AgRhO2 has a band gap of approximately 1.7 eV.

Sc6RhTe2 is a metal (Eg = 0 eV).